Tl2SnTe5 is a narrow-gap material whose band gap is 0.25 eV.

The band gap of La3Sn5 is 0 eV, as it is metallic.